The band gap is 3.8 eV for Mn0.47Zn0.53SiN2, 2.5 eV for manganese monoselenide (MnSe), 0.31 eV for MnSb₂Se₄, 0.45 eV for manganese sesquioxide, 0 eV for Mn₃P and 3.6 eV for Mg0.457Mn0.543SiN2.